Cu2EuGeSe4 has a gap of around 1.74 eV. It takes around 1.23 eV to lift an electron across the gap of TlBiP2Se6. Nb3Se4 has a gap of 0 eV. It is a metal. The accepted value for the gap of LaSbSe2O is 1.0 eV. GaTe0.6Se0.4's gap is approximately 1.78 eV. Mg2GeSe4 (Eg = 2.02 eV) is a semiconductor.